Zr5Sn3 is a metal, with no band gap.

Ga3Zr5 has a band gap of 0 eV. It is a metal.

The accepted value for the band gap of KZrCuSe3 is around 0.9 eV.

Ti0.95Zr0.05O2 is a semiconductor whose band gap is around 2.81 eV.

Zr5Sb3 has a band gap of 0 eV. It is a metal.

Sb2Zr3 is metallic, so its band gap is 0 eV.